B2Ru3Th
Forbidden gap: 0 eV

lutetium dodecaboride
Forbidden gap: 0 eV